compound, source, unit cell
"H3CN2O (P21/c, 296 K)", experimental, 8.43 Å³ per atom
"UC10N4Cl4O2 (C2/c, 293 K)", experimental, 24.04 Å³ per atom
"Li2Pt (P6/mmm, powder)", experimental, "a = 4.189 Å, c = 2.663 Å"
"NdMnAsO (P4/nmm, powder, tetragonal ZrCuSiAs type)", experimental, c = 8.879 Å
NaLa6OsI12 (R-3), experimental, "a = 16.214 Å, c = 11.172 Å, 42.39 Å³ per atom"
"KBrF4 (I4/mcm, 100 K)", experimental, "a = 6.1 Å, c = 11.051 Å"
MoO2 (P21/c), experimental, 10.96 Å³ per atom
PuH2.9 (P63/mmc), experimental, "a = 3.779 Å, c = 6.771 Å"
V3Sb (Pm-3n), experimental, a = 4.94 Å
"LuBi0.06Ge1.94 (Cmcm, 120 K)", experimental, "a = 3.994 Å, b = 15.616 Å, c = 3.857 Å"
"Rb3P3H5N (Pbca, 123 K)", experimental, "a = 9.659 Å, b = 15.085 Å, c = 12.971 Å, 19.69 Å³ per atom"
Co2.3Zn0.7O4 (Fd-3m), experimental, a = 8.087 Å